The energy gap of Bi12SnO20 (2.86 eV) is narrower than that of Cs2SnCl2.68Br3.32 (3.55 eV). SnS2 is a semiconductor with an energy gap of about 2.2 eV. Cs2HgSn3Se8 possesses an energy gap of 1.96 eV.